Table 1. Band gap of some solids
Material	$E_g$ (eV)
CaMnO3	1.55
Sb4Br2O5	3.4
CuBi(WO4)2	1.8
Sn3O4	2.9
Nd2Hf2O7	5.0
YbNbO4	4.9